[experimental] U (Cmcm, 300 K): elastic constant C55 = 73 GPa
[experimental] Mg2SiO4 (Imma): elastic constant C55 = 122.5 GPa
[experimental] SrCO3 (Pnma): elastic constant C55 = 28 GPa
[experimental] BiB3O6 (C2, alpha, monoclinic, 300 K): elastic constant C55 = 88 GPa
[experimental] CH4N2S (Pnma, 293 K): elastic constant C55 = 5.7 GPa
[experimental] SrSO4 (Pnma, 100 K): elastic constant C55 = 35 GPa
[experimental] BiB3O6 (C2, alpha, monoclinic, 293 K): elastic constant C55 = 74.6 GPa
[experimental] Mn2SiO4 (Pnma, 295 K): elastic constant C55 = 56.7 GPa
[experimental] Fe2SiO4 (Pnma): elastic constant C55 = 57.4 GPa